Band gap
- Zn0.76Ga0.24N0.24O0.76: 2.83 eV
- Cu0.675Ga0.62Ge0.365S2: 2.24 eV
- Co2MnGa: 0 eV
- Zn0.24Ga0.76N0.76O0.24: 2.78 eV